[measured] FePt (P4/mmm, for Fe): ordered moment = 2.8 μB
[measured] Er3Cu4Sn4 (C2/m, on the site with the larger moment, at 1.4 K, by neutron diffraction, on a powder, for Er): ordered moment = 8.91 μB
[measured] Fe (Im-3m, film, bcc, for Fe, 300 K): ordered moment = 2.12 μB
[measured] NaFeF3 (Pnma, powder, for Fe): ordered moment = 4.242 μB
[measured] CaMn2Sb2 (P-3m1, for Mn): ordered moment = 3.46 μB
[measured] ScMn6Ge6 (P6/mmm, at 1.5 K, by neutron diffraction, on a powder, for Mn): ordered moment = 2.12 μB
[measured] Sr2NiWO6 (I4/m, give or take 0.2, at 1.5 K, by neutron diffraction, on a powder, for Ni): ordered moment = 1.9 μB
[measured] Co(SbO2)2 (P42/mbc, for Co): ordered moment = 3.73 μB
[measured] Nd2Fe2O3Se2 (I4/mmm, powder, tetragonal layered oxyselenide, for Fe, 1.5 K): ordered moment = 3.18 μB
[measured] Sr3NiIrO6 (R-3c, powder, rhombohedral chain structure (K4CdCl6-type), for Ni, 2 K): ordered moment = 1.5 μB
[measured] Co2Mn0.2Ti0.8Ge (Fm-3m, for Mn, 110 K): ordered moment = 3.18 μB
[measured] Pr2CuO4 (I4/mmm, for Cu, 20 K): ordered moment = 0.45 μB
[measured] CrBr3 (R-3, powder, rhombohedral layered, for Cr, 6 K): ordered moment = 2.74 μB
[measured] Y(MnSn)6 (P6/mmm, for Mn, 1.5 K): ordered moment = 1.95 μB
[measured] HoMnSi (Pnma, at 2 K, by neutron diffraction, for Mn): ordered moment = 2.67 μB
[measured] U(CuSi)2 (I4/mmm, powder, for U): ordered moment = 2 μB